Band gap
- In2Cu0.9AgTe4: 0.89 eV
- Li2CuMo2O8: 1.54 eV